The gap is 1.7 eV for Ga2.25As0.75Se2.25, 2.31 eV for AsI3(S8)3, 0.8 eV for ruthenium diarsenide, 0 eV for BaFe4As12, 0.9 eV for Ga0.6In0.4As, 1.8 eV for Cs3BAs2, 0 eV for CsFe2As2, 0.9 eV for zinc monoarsenide (ZnAs), 0 eV for NaSn2As2 and 0 eV for LaRh2As2.